For Cd(LuS2)2, $E_g$ = 2.5 eV. $E_g$(La3LuSe6) = 1.26 eV. What is the bandgap of LuAl3? It has none, as it is a metal. LuGa3 is a metal, with no bandgap.